{"formula": "CaTiO3 (Pnma, nanostructure): Surface enthalpy of bare (anhydrous) CaTiO3: the rise in enthalpy over the bulk crystal per unit of surface area created (positive means the surface costs energy), +/- 0.13 J/m2. It is an average over all faces, edges and steps of nanocrystals, not a value for the (100) face alone", "source": "measured", "value [J/m2]": 2.79}